Values from experiment

Cu(RhSe2)2 (Fd-3m, powder): Se position parameter u (32e site, Cu at the origin, ideal spinel 0.375) with 9% of the Rh replaced by Pt, against 0.383730 in undoped CuRh2Se4; samples with 1.5 to 9% Pt scatter between 0.3814 and 0.3835 with no steady trend by measurement -> value 0.38315 fractional coordinate